composition	unit cell (lab-measured)
Sm2MnCoO6 (P21/c, polycrystal, 295 K)	a = 5.361 Å, b = 5.564 Å
Rb4Nb11O30 (R-3m)	a = 7.53 Å, c = 43.39 Å, 15.78 Å³ per atom
Tm5Ni2In4 (Pbam, polycrystal, 295 K)	b = 17.654 Å
H2C4S2N3 (P-1, 95 K)	12.43 Å³ per atom
YFe4.57Al7.43 (I4/mmm)	c = 5.032 Å
Ce2B2Ir5 (R-3m)	a = 5.477 Å, c = 31.518 Å, 15.16 Å³ per atom
Sb2Pt (Pa-3)	a = 6.442 Å, 22.28 Å³ per atom
CeClCN2 (P21/m, powder)	a = 5.322 Å, c = 7.53 Å
Ca3Si2H6O10 (Cc)	10.23 Å³ per atom
Ta0.81CoSb (F-43m)	a = 5.891 Å
Cs2GeS4 (C2/m, 293 K)	32.09 Å³ per atom
Dy2Au2In (P4/mbm)	c = 3.739 Å